Experimental results

By experiment, one obtains for YbH4N2 (I41/amd, 293 K) a unit cell of a = 5.2 Å, c = 10.41 Å, 10.0 Å³ per atom.

Measurements on FeIn2S4 (Fd-3m) yield a unit cell of a = 10.62 Å.

By experiment, one obtains for Cu3N (Pm-3m) a unit cell of a = 3.81 Å, 13.9 Å³ per atom.

Measurements on Ca4Cl6O (P63mc, 173 K) yield a unit cell of c = 6.83 Å.

By experiment, one obtains for U2Rh2Sn (P4/mbm) a unit cell of c = 3.63 Å.

Measurements on Ba0.85Cs0.15Fe2Se3 (Cmcm, 300 K) yield a unit cell of a = 9.2 Å, b = 11.8 Å, c = 5.52 Å.

Measurements on In2Bi (P63/mmc, hexagonal, 150 K) yield a unit cell of a = 5.47 Å, c = 6.53 Å.

By experiment, one obtains for H2C5I3N (C2/c, 299 K) a unit cell of 19.4 Å³ per atom.

By experiment, one obtains for Cs11Tl6Cl29 (C2/m) a unit cell of 32.2 Å³ per atom.

Measurements on Li3TaO4 (C2/c, 293 K) yield a unit cell of 9.4 Å³ per atom.

By experiment, one obtains for GdFeTeO6 (P-31c, powder, rosiaite-type superstructure) a unit cell of a = 5.17 Å, c = 9.85 Å.

By experiment, one obtains for RbS (R-3m) a unit cell of a = 5.16 Å, c = 10.26 Å, 39.4 Å³ per atom.

By experiment, one obtains for Fe1.76Ni0.24SiO4 (Pnma) a unit cell of b = 6.08 Å.

Measurements on CuC2NCl3 (C2/c) yield a unit cell of 26.8 Å³ per atom.

Measurements on Rb (Im-3m, 5 K) yield a unit cell of a = 5.58 Å, 87.1 Å³ per atom.

By experiment, one obtains for Na2TiSi4O11 (I4/m) a unit cell of a = 10.73 Å, c = 7.95 Å, 12.7 Å³ per atom.

By experiment, one obtains for Y0.5Sc0.5 (P63/mmc) a unit cell of a = 3.5 Å, c = 5.54 Å.

By experiment, one obtains for Ho2Pd2Pb (P4/mbm, polycrystal) a unit cell of a = 7.73 Å, c = 3.63 Å.

Measurements on CaTeO3 (P21) yield a unit cell of 17.5 Å³ per atom.

Measurements on K7CaY2B15O30 (R32, 296 K) yield a unit cell of a = 13.22 Å, c = 14.95 Å, 13.7 Å³ per atom.

By experiment, one obtains for PdSe2 (Pbca) a unit cell of a = 5.72 Å, b = 5.8 Å, c = 7.67 Å, 21.2 Å³ per atom.

By experiment, one obtains for Ag (Fm-3m, powder, fcc) a unit cell of a = 4.08 Å.

By experiment, one obtains for Na2TiTeO6 (R-3) a unit cell of a = 5.22 Å.

By experiment, one obtains for Ba2InIrO6 (P-3m1) a unit cell of a = 5.87 Å, c = 14.63 Å, 14.6 Å³ per atom.